It takes 3.5 eV to lift an electron across the gap of K2Ti6O13.

KCu4Se3 has no gap: it is a metal.

K2Au2SnS4 exhibits a gap of around 2.78 eV.

Na0.2K0.8AsSe2's gap is approximately 2.07 eV.

Another example is K2Cu2Sn2Se6, with a gap of 1.04 eV.

The conduction band of K2Pb3C3O9F2 lies around 4.32 eV above its valence band.